For LiNb0.3Ta0.7O3, Eg = 4.09 eV.

The band gap of TaGe0.5Si1.5 is 0 eV, as it is metallic.

KTaO3 (perovskite) is known to have a band gap of around 3.57 eV.

The valence and conduction bands of bismuth tantalate (BiTaO4) are separated by about 2.7 eV.

SrCaTa2(NO2)2 is known to have a band gap of 2.35 eV.

The conduction band of strontium indium oxide lies 3.6 eV above its valence band.